E_g(Zr2.86N3.52O0.48) = 1.75 eV.

NiZr2 is metallic, so its gap is 0 eV.